Values from experiment

VN (Fm-3m) | experimental | unit cell a = 4.28 Å, 9.80 Å³ per atom
MgCu2O3 (Pmmn) | experimental | unit cell a = 4 Å, b = 9.35 Å, c = 3.19 Å, 9.94 Å³ per atom
BaGdCuTe3 (Cmcm, 100.15 K) | experimental | unit cell a = 4.42 Å, b = 14.693 Å, c = 11.36 Å
YNiSn (Pnma) | experimental | unit cell a = 7.126 Å, b = 4.439 Å, c = 7.674 Å, 20.23 Å³ per atom
ZnCr1.88Ta0.12Se4 (Fd-3m, doped, cubic normal spinel) | experimental | unit cell a = 10.507 Å
PrAgSb2 (P4/nmm, polycrystal) | experimental | unit cell a = 4.349 Å, c = 10.67 Å
H5C4SBrN2 (Pbca, 295 K) | experimental | unit cell a = 8.687 Å, b = 13.624 Å, c = 11.55 Å, 13.14 Å³ per atom
Y4CoB13 (P4/mnc) | experimental | unit cell a = 7.1 Å, c = 7.971 Å, 11.16 Å³ per atom
TlBSe3 (Cc) | experimental | unit cell 24.00 Å³ per atom
KCrPO4F (Pna21) | experimental | unit cell a = 12.776 Å, b = 6.346 Å, c = 10.555 Å, 13.37 Å³ per atom
Ba2CoO4 (Pnma) | experimental | unit cell a = 7.65 Å, b = 5.85 Å, c = 10.337 Å, 16.52 Å³ per atom
BH12C4N (P-1, 173 K) | experimental | unit cell 7.75 Å³ per atom
Mg3BH3O6 (P63/m) | experimental | unit cell a = 8.924 Å, c = 3.116 Å, 8.27 Å³ per atom
C13H15ClO7 (P1, 293 K) | experimental | unit cell 9.43 Å³ per atom
PbS (Fm-3m, 120 K) | experimental | unit cell a = 5.914 Å, 25.86 Å³ per atom
Gd2Hf2O7 (Fd-3m, powder, ordered cubic pyrochlore) | experimental | unit cell a = 10.5 Å